| Crystal | Bandgap (eV) |
|---|---|
| Cu0.8Ni0.2 | 0 |
| Ni3Sn2S2 | 0 |
| La6Ni6P17 | 0 |
| ErNi0.96Sb | 0.1 |
| YNi2B2C | 0 |
| CuNi(CN)4 | 2.7 |